Values from experiment

formula & method & value [K] \\
\hline
EuO (Fm-3m, film): Ferromagnetic Curie temperature of a thick EuO film with 2.5% O vacancies, EuO0.975 (stoichiometric EuO: 69 K) & experiment & 140 \\
Ti2CuS4 (Fd-3m): Ferromagnetic Curie temperature of spinel CuCr1.1Ti0.9S4 (55% of the Ti in CuTi2S4 replaced by Cr), which becomes a re-entrant spin glass at lower temperature & experiment & 20 \\
MnB (Pnma, polycrystal): Ferromagnetic Curie temperature with all of the Mn replaced by Fe, that is of FeB (567 K in undoped MnB) & experiment & 578 \\
Eu(SiPd)2 (I4/mmm, film, 64 nm, (001) face): Temperature of a resistivity and Hall anomaly, tentatively ascribed to magnetic (possibly antiferromagnetic) ordering, in a 64 nm (001) EuPd2Si2 film clamped to MgO; nearly independent of thickness (18 K at 24 nm, 19 K at 46 nm). No magnetization was measured & experiment & 19 \\
Zr2Co (I4/mcm, polycrystal): Bulk superconducting transition temperature of Zr2Co with 11.1% of the Co replaced by Ni (5.9 K without Ni) & experiment & 6.4 \\
CeIn5Rh (P4/mmm): Néel temperature of the incommensurate helical antiferromagnetic order with 23% of Rh replaced by Co (3.8 K undoped) & experiment & 3.8 \\
CeCu2Ge2 (I4/mmm, film, 51 nm, (001) face): Néel temperature (antiferromagnetic order) of a nominally 51 nm thick, c-axis (001)-oriented epitaxial CeCu2Ge2 film on MgO; slightly lower than the 4.15 K quoted for bulk single crystals & experiment & 3.87 \\
Co (P63/mmc): Approximate temperature of the martensitic change from hcp to double hcp stacking on heating, in Co with 0.85 at.% Fe (the double hcp phase turns fcc at about 690 K) & experiment & 590 \\
Cr (Im-3m): Néel temperature (commensurate antiferromagnetic order) of Cr with 13.6 at.% Fe, lowered from 311 K in pure Cr & experiment & 90 \\
YbP (Fm-3m): Néel temperature (antiferromagnetic order) of stoichiometric YbP, Yb:P = 1:1.00 ± 0.01, in zero field: the reference without deliberate P vacancies, for comparison with P-deficient YbP0.84 & experiment & 0.53 \\
NaCN (Pmmn, powder): Ferroelastic ordering temperature of the CN axes (cubic to Immm, above the Pmmn ground state) with 4% of the Na in NaCN replaced by K (288 K in pure NaCN) & experiment & 233 \\
PbS (Fm-3m): Maximum (critical) temperature of the miscibility gap in rock-salt PbS1-xTex (PbS-PbTe join): below it the solid solution separates into PbS-rich and PbTe-rich phases, above it Te replaces S in any amount & experiment & 1070 \\
RbTaO3 (Amm2, powder): Temperature of the polar (ferroelectric-type) structural transition from cubic Pm-3m (above) to tetragonal P4mm (below), on cooling & experiment & 270 \\
CrO2 (P42/mnm, film, (100) face): Approximate ferromagnetic Curie temperature of epitaxial CrO2(100) films on TiO2, reported to be independent of film thickness (the study's films span about 9 to 1000 nm) & experiment & 390 \\
NaN3 (R-3m): Transition temperature at ambient pressure between rhombohedral R-3m NaN3 (stable above it) and monoclinic C2/m NaN3 (stable below it); a weakly first-order elastic transition with shear and tilting of the azide ions & experiment & 292.2 \\
BaLa2MnS5 (I4/mcm, powder): Sum of Mn-Mn exchange constants (2J1 + J2)/kB in the collinear antiferromagnet with k = (1/2, 1/2, 1/2), from a molecular-field analysis of the measurements (negative is antiferromagnetic) & experiment & -6.6 \\
Gd2O3 (C2/m): Temperature at which monoclinic B-type Gd2O3 (C2/m) turns into hexagonal A-type (P-3m1) at ambient pressure, the hexagonal phase being the stable one above it (uncertainty 10 K) & experiment & 2436 \\
Ba(NiAs)2 (I4/mmm): Onset temperature on cooling of the structural transition of BaNi2As2 from tetragonal to the low-symmetry phase (indexed as triclinic) under 8.4 GPa; it is 135 K at ambient pressure & experiment & 103 \\
Zr(Fe2Si)2 (P42/mnm, polycrystal): Neel temperature of long-range antiferromagnetic (spin-density-wave) order at ambient pressure with 12% of the Si replaced by Ge, ZrFe4(Si0.88Ge0.12)2; unsubstituted ZrFe4Si2 has only short-range order at about 6 K & experiment & 11.4 \\
La (P63/mmc): Temperature below which the linear thermal expansion coefficient of La in the fcc structure (instead of dhcp, P63/mmc) is negative in the normal state, so that it shrinks on warming; measured from 1.5 to 40 K & experiment & 37 \\
BaFeF4 (Cmc21, powder): Néel temperature: three-dimensional antiferromagnetic order sets in on cooling below about this temperature, taken from the peak of a hump in magnetization versus temperature (slightly Fe-deficient powder) & experiment & 56 \\
GeTe (R3m, polycrystal): Approximate temperature of the rhombohedral (R3m, polar) to cubic (Fm-3m) structural transition of GeTe with 1% of the Ge replaced by Mo (Ge0.99Mo0.01Te), on heating; lower than in undoped GeTe & experiment & 630 \\
NaNbO3 (R3c, powder): Approximate temperature at which the polar rhombohedral R3c phase (antiphase octahedral tilts) turns into the monoclinic Pm phase on heating, in NaNbO3 with 30% of the Na replaced by K & experiment & 180 \\
Ta2NiO6 (P42/mnm, powder): Néel temperature of trirutile NiTa2O6 in zero field: below it the Ni spins have long-range antiferromagnetic order, propagation vector (1/4, -1/4, 1/2), with antiparallel chains along <110> within each Ni plane & experiment & 10.3 \\